Cu2Ga2.4ZnS5.6 has a 2.3 eV band gap. CeCu3Al2 is a metal, with no band gap.